PbTa₄O₁₁ is a wide-gap material with a band gap of around 3.8 eV. AgNb0.35Ta0.65O3 is a semiconductor whose band gap is approximately 3.0 eV. For LiNb0.3Ta0.7O3, the band gap is approximately 4.09 eV. Eg(Nb0.78Ta0.22CuO3) = 1.97 eV.